The conduction band of tetraarsenic tetrasulfide (As4S4) lies about 2.5 eV above its valence band. AgAsSe2 has a 0.9 eV band gap. Ba2AsSbSe5 exhibits a band gap of about 1.43 eV. Magnesium silicon arsenide (MgSiAs2) is known to have a band gap of 1.83 eV.